Rb₄Pb(PSe₄)₂
Forbidden gap: 2.22 eV

nickel orthophosphate
Forbidden gap: 4.74 eV

rhodium diphosphide
Forbidden gap: 1.0 eV

EuFe₂P₂
Forbidden gap: 0 eV

scandium orthophosphate (ScPO₄)
Forbidden gap: 7.2 eV

SrZn₂P₂
Forbidden gap: 1.7 eV